LiSAF is an insulator with a forbidden gap of about 10.4 eV. SrCuO₂ possesses a forbidden gap of 1.42 eV. Sr₂Mg(BO₃)₂ is an insulator whose forbidden gap is around 7.21 eV. Sr₂SiS₄ exhibits a forbidden gap of 4.35 eV. Sr₄V₂(Se₂O₇)₃ is known to have a forbidden gap of about 2.66 eV. How wide is the forbidden gap in distrontium divanadate (Sr₂V₂O₇)? It's around 2.97 eV. The accepted value for the forbidden gap of strontium magnesium tungstate (Sr₂MgWO₆) is 3.6 eV. SrGeOS₂ is a wide-gap material whose forbidden gap is 3.9 eV. The conduction band of Ba0.75Sr1.25ZnWO6 lies about 3.58 eV above its valence band. The forbidden gap of Bi₃Sr is 0 eV, as it is metallic.